| Compound | E_g (eV) |
|---|---|
| RbBe2BO3F2 | 8.18 |
| indium trifluoride | 8.2 |
| Ba2InO3F | 4.28 |
| KSF | 9.6 |
| Cd2NF | 2.48 |
| CF0.5 | 2.2 |
| potassium fluoride (KF) | 10.8 |
| Ba2SnS3F2 | 3.21 |
| KCa2Fe4As4F2 | 0 |
| cerium fluorosulfide (CeSF) | 2.08 |